The band gap is 2.72 eV in CsPbBr1.5Cl1.5, against 1.95 eV in Ag₆PS₅Br.